RuPAs
Band gap: 0.8 eV

SnP₂S₆
Band gap: 2.3 eV